Reported measurements

## GeH14C6S2F4 (P21/c, 120 K)
Experimental results
unit cell: 10.1 Å³ per atom

## ErNi7B3 (I41/amd)
Experimental results
unit cell: a = 7.66 Å, c = 15.58 Å, 10.4 Å³ per atom

## LiCaCrF6 (P-31c, powder)
Experimental results
unit cell: a = 5.09 Å, c = 9.72 Å

## MnAlNi2 (Fm-3m, powder)
Experimental results
unit cell: a = 5.82 Å

## ErCuSi (P63/mmc)
Experimental results
unit cell: a = 4.13 Å, c = 7.3 Å, 18.0 Å³ per atom

## Sr2RuO4 (I4/mmm)
Experimental results
unit cell: a = 3.87 Å, c = 12.7 Å, 13.6 Å³ per atom

## BaAl2(SiO4)2 (P6/mmm)
Experimental results
unit cell: a = 5.29 Å, c = 7.79 Å

## Re0.52W0.48B2 (P63/mmc)
Experimental results
unit cell: a = 2.91 Å, c = 7.61 Å

## Li4PbO4 (Cmcm)
Experimental results
unit cell: a = 8.31 Å, b = 7.3 Å, c = 6.52 Å, 11.0 Å³ per atom

## Cs3Bi2I6Cl3 (P-3m1, powder, trigonal layered <111> halide perovskite, 300 K)
Experimental results
unit cell: a = 8.24 Å, c = 10.03 Å

## NaTi2Al5O12 (Pbam)
Experimental results
unit cell: a = 9.08 Å, b = 15.52 Å, c = 2.92 Å, 10.3 Å³ per atom

## Ho5Ni2Sb (I4/mcm)
Experimental results
unit cell: a = 7.58 Å, c = 13.29 Å

## Yb2Pt2Pb (P42/mnm, powder, tetragonal U2Pt2Sn-type, 300 K)
Experimental results
unit cell: a = 7.77 Å, c = 7.02 Å

## CaH4SO6 (C2/c, 4 K)
Experimental results
unit cell: 10.2 Å³ per atom

## RbMnBr3 (P63/mmc)
Experimental results
unit cell: a = 7.46 Å, c = 6.54 Å, 31.6 Å³ per atom

## K2BH3C2O7 (Pnma, 302 K)
Experimental results
unit cell: a = 13.16 Å, b = 7.06 Å, c = 7.83 Å, 12.1 Å³ per atom

## TbMn6Sn6 (P6/mmm)
Experimental results
unit cell: a = 5.53 Å, c = 9.02 Å

## Ca0.85Sr0.15Co1.88As2 (I4/mmm)
Experimental results
unit cell: a = 3.99 Å, c = 10.48 Å

## La3Ni4Si4 (Immm)
Experimental results
unit cell: a = 4.13 Å, b = 4.18 Å, c = 23.58 Å

## MgFe2O4 (Fd-3m)
Experimental results
unit cell: a = 8.36 Å, 10.4 Å³ per atom

## Cd3PCl3 (P-3m1)
Experimental results
unit cell: a = 7.63 Å, c = 7.13 Å, 25.7 Å³ per atom

## Gd3CoNi (C2/m, powder)
Experimental results
unit cell: a = 13.4 Å, b = 3.81 Å, c = 9.54 Å

## C5H12O2NCl (P21)
Experimental results
unit cell: 9.5 Å³ per atom

## RbNdS2 (R-3m)
Experimental results
unit cell: a = 4.19 Å, c = 22.89 Å